The valence and conduction bands of Dy4O4Se3 are separated by about 1.32 eV.

Cd5Te4Se has a 1.43 eV forbidden gap.

$E_g$(K2Mg0.5Zn2.5Se4) = 3.06 eV.

KBiSe2 (alloy) ($E_g$ = 0.84 eV) is a semiconductor.

Sr2Sb2Se3O2 has a 1.72 eV forbidden gap.

The valence and conduction bands of Pb0.91Ge0.09Se are separated by 0.28 eV.

The accepted value for the forbidden gap of ZnSe0.91Te0.09 is 2.42 eV.

ZnSc2Se4's forbidden gap is around 1.35 eV.

Neodymium monoselenide has a forbidden gap of 0 eV. It is a metal.

$E_g$(Ba2SnSe3F2) = 2.49 eV.